The energy gap is 3.5 eV for CaTiO3, 3.16 eV for Ti0.997V0.003O2, 1.35 eV for HoMnO3, 2.85 eV for Bi2O2(BO2(OH)), 2.23 eV for CuTaO3, 1.87 eV for Nd4Se3O4, 5.9 eV for BaTeH2(OF2)2, 2.3 eV for PbCrO4, 3.6 eV for Ca3WO6 and 1.8 eV for CeVO4.